PtSbS has no band gap: it is a metal. The band gap of Ag3CuS2 is approximately 1.05 eV. Copper tantalum sulfide (Cu3TaS4) is characterized by a band gap of 2.75 eV. How wide is the band gap in KBiS2 (alloy)? It's around 1.23 eV. For LiGaSiS4, $E_g$ = 4.11 eV. La2O2SO4 is an insulator with a band gap of around 5.3 eV.